VB2 (P6/mmm, for ¹¹B, by nuclear magnetic resonance, for B) | measured | quadrupole coupling 0.4 MHz
LaGaO3 (Pnma, for ⁶⁹Ga, by solid-state NMR, on a powder, for Ga) | measured | quadrupole coupling 2 MHz
As (R-3m, for ⁷⁵As, at 298 K, by nuclear quadrupole resonance, on a polycrystal, for As) | measured | quadrupole coupling 45.444 MHz